The accepted value for the gap of InSbMoO₆ is around 2.9 eV.

PbMo₆Se₈ is a metal, with no gap.

For MoP, the gap is zero.

MoC has a gap of 0 eV. It is a metal.

The gap of Mo₆S₃Br₆ is about 1.64 eV.

Take the gap of Zn₂Mo₃O₈ to be 1.9 eV.